What is the band gap of CaV₂O₄? It is approximately 0.07 eV. Going from calcium lanthanum sulfide to calcium bismuth niobate, the band gap rises from 2.7 eV to 3.46 eV. For Ca₃Pd₄Bi₈, the band gap is zero.